Table 7. Band gap of some solids
Material	E_g (eV)
CsLa2Ti2NbO10	3.85
Nb0.78Ta0.22CuO3	1.97
niobium pentabromide (NbBr5)	2.0
samarium niobate (SmNbO4)	4.95
lithium triniobate	3.71
niobium dioxyfluoride	3.2
Ba5Nb4O15	3.8
Ba0.4Sr0.6Nb2O6	3.35
niobium(III) nitride	0
barium metaniobate (BaNb2O6)	3.77